By experiment, one obtains for CuMoH8C2N2O4 (P21/c, 303 K) a unit cell of 9.54 Å³ per atom.

By experiment, one obtains for As2PdO6 (P-31m, powder, 290 K) a unit cell of a = 4.82 Å, c = 4.665 Å.

Measurements on CuGa0.949Sn0.051S2 (I-42d, film) yield a unit cell of a = 5.33 Å.

Measurements on SrPt4Ge12 (Im-3, powder, 295 K) yield a unit cell of a = 8.651 Å.

By experiment, one obtains for Ho2In (P63/mmc, powder) a unit cell of a = 5.319 Å, c = 6.662 Å.

Measurements on Cs3Sb2Cl9 (P-3m1) yield a unit cell of a = 7.633 Å, c = 9.345 Å.

Measurements on AlPO4 (I-4) yield a unit cell of a = 4.85 Å, c = 6.6 Å, 12.94 Å³ per atom.

Measurements on C6H10N4O6S (P-1, 173 K) yield a unit cell of a = 6.561 Å, b = 7.732 Å, c = 12.113 Å.